For TaO2F, the bandgap is 4.1 eV.

The valence and conduction bands of Bi7O5F11 are separated by 4.05 eV.

LaS0.254Se0.746F is a semiconductor with a bandgap of around 2.28 eV.

CsF has a wider bandgap (9.9 eV) than LaF3 (9.7 eV).

The valence and conduction bands of NaSb3F10 are separated by approximately 5.0 eV.

NiF2's bandgap is approximately 9.0 eV.

BiB2O4F exhibits a bandgap of 4.43 eV.

The conduction band of GaF3 lies 9.8 eV above its valence band.

What is the bandgap of PbSnF4? It is around 3.5 eV.